Gap
- Cd₂NF: 2.48 eV
- zinc germanium nitride: 3.3 eV
- BaSiN₂: 4.1 eV
- lithium magnesium nitride (LiMgN): 3.3 eV